LaRu4Sb12
Band gap: 0 eV

CaFe4Sb12
Band gap: 0 eV

InSb2Se4Br
Band gap: 1.35 eV

NiSbS
Band gap: 0 eV

KSnSb
Band gap: 0.54 eV

Sr3SbN
Band gap: 1.15 eV

RuSb
Band gap: 0 eV

SbTeI
Band gap: 1.28 eV

LaCuSb2
Band gap: 0 eV

Gd4GaSbS9
Band gap: 2.41 eV